Values from experiment

- AlAs (F-43m, 300 K): thermal conductivity (measured) 91 W/(m K)
- CdSe (P63mc, 295 K): thermal conductivity (measured) 9 W/(m K)
- ZnSiAs2 (I-42d, 300 K): thermal conductivity (measured) 14 W/(m K)
- Pb0.9Sn0.1Te0.4Se0.6 (Fm-3m, subtracted, 295 K): thermal conductivity (measured) 0.76 W/(m K)